| formula | unit cell, measured |
|---|---|
| SrCuTeF (P4/nmm) | a = 4.25 Å, c = 9.2 Å |
| IrAs2 (P21/c, powder) | a = 6.05 Å, b = 6.07 Å, c = 6.16 Å |
| C6H8O4 (P21, 293 K) | a = 6.36 Å, b = 6.88 Å, c = 7.8 Å |
| Y2C3 (I-43d) | a = 8.23 Å |
| LaBrO (P4/nmm) | a = 4.14 Å, c = 7.36 Å, 21.1 Å³ per atom |
| PtSe2 (P-3m1, 1T) | a = 3.73 Å, c = 5.08 Å |
| Mn1.05Ni0.95Ga (P63/mmc) | a = 4.16 Å, c = 5.33 Å |
| LaSb (Fm-3m) | a = 6.5 Å, 34.4 Å³ per atom |
| TiBi12O20 (I23, 293 K) | a = 10.2 Å, 16.1 Å³ per atom |
| La3Ni2B2N2.93 (I4/mmm, 295 K) | a = 3.72 Å, c = 20.53 Å |
| C28H20F4N6 (P21/m, 300 K) | a = 6.67 Å, b = 22.88 Å, c = 8.37 Å |
| C14H12Br4 (P-1, 100 K) | a = 6.61 Å, b = 7.18 Å, c = 8.78 Å |
| C5H5N2 (P-1, 203 K) | 9.3 Å³ per atom |
| AsS (P21/c, 293 K) | 25.0 Å³ per atom |
| BPPbO5 (P3221) | a = 6.91 Å, c = 6.87 Å |
| Rb2Cr4O13 (P21/c) | 17.0 Å³ per atom |